The band gap in CaZn₂N₂ amounts to approximately 1.9 eV. The conduction band of ZnGeGaN₃ lies about 3.03 eV above its valence band.